CsSnBrCl2 exhibits a band gap of 2.42 eV. Take the band gap of Cs3Bi0.4Sb1.6Br9 to be 2.47 eV. The band gap of CsInSn2S6 is about 2.47 eV. Cs2LiYBr6 (E_g = 5.7 eV) is an insulator. CsGaSe3 possesses a band gap of 2.17 eV. What is the band gap of CsI? It is around 6.2 eV.